Band gap
- CuAlBrCl₃: 4.39 eV
- LiCu₃TiSe₄: 1.86 eV